Band gap
- silver sulphite (Ag2SO3): 3.31 eV
- AgIn5Se8: 1.1 eV
- Ag2BaSiSe4: 1.83 eV
- AgTlSe2: 0.72 eV
- UAgCu4: 0 eV
- AgCd2GaSe4: 1.7 eV
- AgIn5Te8 (alloy): 0.99 eV
- Ag2BaGeSe4: 1.57 eV
- Ba3In2Ag2Se2O5: 1.44 eV
- AgTh2: 0 eV